Laboratory data

Na2MoO4(H2O)2 (Pbca, powder, orthorhombic dihydrate, Pbca setting, 295 K) | experimental | unit cell a = 8.48 Å, b = 10.57 Å, c = 13.83 Å
Pr2BiN (P4/nmm) | experimental | unit cell a = 4.72 Å, c = 9.3 Å
MgFe2O4 (Fd-3m) | experimental | unit cell a = 8.39 Å
HgH12C4S2N2 (P21/c, 203 K) | experimental | unit cell 10.4 Å³ per atom
RbGa3P6O20 (C2221, 298 K) | experimental | unit cell a = 10 Å, b = 13.08 Å, c = 12.07 Å, 13.2 Å³ per atom
ReO3 (P6322, powder) | experimental | unit cell a = 4.85 Å, c = 4.48 Å
CaAlB3O7 (Cmme) | experimental | unit cell a = 7.97 Å, b = 11.72 Å, c = 4.37 Å, 8.5 Å³ per atom
HgTe (F-43m) | experimental | unit cell a = 6.46 Å, 33.7 Å³ per atom
EuMgNiH4 (P213) | experimental | unit cell a = 6.85 Å, 11.5 Å³ per atom
FeSb2S4 (Pnma, powder, orthorhombic berthierite, Pnma setting) | experimental | unit cell a = 11.38 Å, b = 3.77 Å, c = 14.15 Å
TlSe (I4/mcm) | experimental | unit cell a = 8.03 Å, c = 7.01 Å
C3H2 (P21, 293 K) | experimental | unit cell 9.3 Å³ per atom